Measured properties

## Rb2OsBr6 (Fm-3m, 80 K)
Experimental results
unit cell: a = 10.352 Å

## Lu2O2S (P-3m1, powder)
Experimental results
unit cell: a = 3.708 Å

## Sr2OI2 (Ibam)
Experimental results
unit cell: b = 12.955 Å

## CdC6O2N10H8 (Fdd2, 293 K)
Experimental results
unit cell: a = 15.916 Å, b = 19.127 Å, c = 8.201 Å, 11.56 Å³ per atom